Gadolinium chromite has a 3.21 eV bandgap.

Cr23C6 has no bandgap: it is a metal.

The bandgap in chromia (Cr2O3) amounts to approximately 3.4 eV.

Neodymium chromite exhibits a bandgap of 3.1 eV.

$E_g$(praseodymium orthochromite (PrCrO3)) = 3.2 eV.

What is the bandgap of Sb1.97Cr0.03Te3? It is about 0.17 eV.